Q: What unit cell has been measured for BaTbF6 (Cmme, 293 K)?
A: a = 7.76 Å, b = 11.51 Å, c = 5.52 Å, 15.4 Å³ per atom.

Task: give the experimental result for CePd5Al2 (I4/mmm, tetragonal ZrNi2Al5-type, 300 K).
Answer: unit cell a = 4.17 Å, c = 14.94 Å

Task: give the experimental result for Zn2NI (Pnma).
Answer: unit cell b = 6.26 Å

Q: What unit cell has been measured for CuI (F-43m, zinc blende (gamma))?
A: a = 6.05 Å.

Task: give the experimental result for C3H7O3N2 (P21/c, 200 K).
Answer: unit cell 9.3 Å³ per atom

Q: What unit cell has been measured for VFe2Se4 (C2/m)?
A: b = 3.52 Å.

Task: give the experimental result for H8C5N2O2 (Pnma, 150 K).
Answer: unit cell a = 6.33 Å, b = 6.32 Å, c = 15.6 Å, 9.2 Å³ per atom

Task: give the experimental result for Gd0.6Y0.4Ni3 (R-3m).
Answer: unit cell a = 4.99 Å, c = 24.53 Å